Values from experiment

## Ga4Bi2O9 (Pbam, 293 K)
Experimental results
unit cell: a = 7.46 Å, b = 8.058 Å, c = 5.747 Å, 11.52 Å³ per atom

## Mn0.3Fe0.7Al2O4 (Fd-3m, 295 K)
Experimental results
unit cell: a = 8.15 Å

## HCl (Fm-3m)
Experimental results
unit cell: a = 5.475 Å, 20.51 Å³ per atom

## Mn3Cu0.85Pd0.15N0.91 (Pm-3m, 295 K)
Experimental results
unit cell: a = 3.92 Å

## BaZr0.94Co0.06O3 (Pm-3m, nanostructure)
Experimental results
unit cell: a = 4.182 Å

## Sm3Rh2 (R-3)
Experimental results
unit cell: a = 8.701 Å, c = 16.526 Å, 24.08 Å³ per atom

## KYP4O12 (P21, 298 K)
Experimental results
unit cell: 13.05 Å³ per atom

## C6H9O6N2SCl (P21, 293 K)
Experimental results
unit cell: 10.12 Å³ per atom